It takes 2.44 eV to lift an electron across the band gap of Y2GdSbO7. The conduction band of Bi0.5Na0.5TiO3 lies about 3.3 eV above its valence band. Manganese metavanadate (MnV2O6) is a semiconductor with a band gap of about 1.31 eV. Consider dicalcium cuprate (Ca2CuO3), which has a band gap of 1.7 eV. The valence and conduction bands of Sr3Ti2O7 are separated by about 3.2 eV. Chromium(VI) oxide (CrO3) exhibits a band gap of around 2.0 eV. The band gap in lanthanum aluminum oxide amounts to 5.6 eV. The band gap is 4.4 eV in Hg(CNO)2, against 4.06 eV in magnesium tungsten oxide (MgWO4). The band gap in CsNbWO6 amounts to 3.5 eV.